Table 6. Forbidden gap of some solids
Material	E_g (eV)
BPS4	3.3
Cu0.635Ga0.62Ge0.375S2	2.29
ScMo6S8	0
LiCu3TiS4	2.23
Y4Si3S12	2.5
BeS	5.5